The gap is 3.5 eV for CsLi0.2W1.8O6, 1.35 eV for Li2NiSn3S8, 2.4 eV for Li2BaGeSe4, 2.4 eV for LiLa3SnS7, 4.03 eV for lithium ditungstate (Li2W2O7) and 3.94 eV for Li2SrSiS4.